Y3Pd is metallic, so its forbidden gap is 0 eV.

YFeO3 is known to have a forbidden gap of 2.6 eV.

BaYSi4N7 and YOF have forbidden gaps of 4.9 and 7.2 eV, respectively.